The accepted value for the band gap of PbTe0.5Se0.35S0.15 is about 0.33 eV.

How wide is the band gap in Cu₂PbSiS₄? It's 1.69 eV.

Consider La₅Ti₂CuS₅O₇, which has a band gap of approximately 1.9 eV.

Rb₂Sn₄S₉ is characterized by a band gap of 2.56 eV.

Mo₆S₆Br₂ is a metal, with no band gap.

UAsS is a metal (E_g = 0 eV).

KEuGeS₄ exhibits a band gap of 1.71 eV.

The band gap of PbGa₂S₄ is 2.38 eV.

NbPS has no band gap: it is a metal.

Another example is AgInS₂ (chalcopyrite), with a band gap of 1.9 eV.